CaIrO₃ is characterized by a gap of about 0.34 eV. The gap of CeIr₂ is 0 eV, as it is metallic. UIr₂ has no gap: it is a metal. For ThIrSi, the gap is zero. CeIr₂Si₂ is a metal (E_g = 0 eV). E_g(Pr₃IrO₇) = 0.5 eV. The valence and conduction bands of Li₂IrO₃ are separated by about 0.34 eV. LaIrSi₃ is a metal (E_g = 0 eV). Na₂IrO₃ is characterized by a gap of approximately 0.42 eV. LiGa₂Ir is a metal, with no gap.